GeSe (Pnma, nanostructure): Magnetic moment per Mn atom in ferromagnetic single-crystalline Mn-doped GeSe nanocombs (Mn content not stated in the abstract) by measurement -> value 4.37 muB per Mn